| Compound | Band gap (eV) |
|---|---|
| KF | 10.8 |
| Pb₂Ti₄O₉F₂ | 3.0 |
| Ag₂F | 0 |
| BaCuSF | 3.2 |